Take the band gap of K4Nb6O17 to be about 3.3 eV. With a band gap of 2.44 eV, Cu3NbS3.4Se0.6 is a semiconductor.